The bandgap is 0.62 eV for bismuth telluride bromide (BiTeBr), 0.4 eV for thallium bismuth sulfide, 2.34 eV for GdBi2ClO4, 2.83 eV for Cs3Sb1.48Bi0.52Cl9, 0.17 eV for Bi(SbTe2)3, 2.47 eV for lead bismuth oxybromide (PbBiO2Br), 0 eV for Bi3Rh, 0.28 eV for AgPbBiTe3, 3.1 eV for Bi2Mo2O9 and 2.75 eV for Bi2GaNbO7.